formula & method & value [A3/atom] \\
\hline
NiSi (Pmmn, polycrystal, 295 K): Volume per atom of Pmmn NiSi under 5.1 GPa of hydrostatic pressure at room temperature, down from 11.626 A3 at zero pressure & experiment & 11.318 \\
NiSi (Pmmn, polycrystal, 295 K): Volume per atom of Pmmn NiSi under 17.7 GPa of quasi-hydrostatic pressure at room temperature, down from 11.626 A3 at zero pressure & experiment & 10.648 \\